| Crystal | $E_g$ (eV) |
|---|---|
| BaTi(PO4)2 | 3.8 |
| KSr4B3O9 | 3.91 |
| Bi2FeCrO6 | 1.5 |
| NaIn0.9Fe0.1O2 | 2.8 |